PrPt3Si has no band gap: it is a metal.

Ge12Pt4Th is a metal, with no band gap.